lead dioxide
Energy gap: 1.7 eV

Ca3PbN
Energy gap: 0 eV

AgPbBiTe3
Energy gap: 0.28 eV

CuPb13Sb7S24
Energy gap: 1.44 eV